The band gap is 3.57 eV for LiInS₂, 0.48 eV for In₄Te₃, 2.3 eV for NaInS₂, 0 eV for Pd₂HfIn, 0 eV for In₂Mo₁₅Se₁₉, 1.4 eV for Ba₂BiInSe₅, 1.35 eV for InP, 0.57 eV for In₃GaAs₄, 2.13 eV for Ba₅In₄Te₄S₇ and 2.12 eV for Nd₄InSbS₉.